In0.99Ga0.01As is a narrow-gap material. Its band gap is 0.41 eV. CeIrIn₅ is a metal (E_g = 0 eV). E_g(SmInO₃) = 4.12 eV. How wide is the band gap in AgIn₅Se₈? It's around 1.1 eV.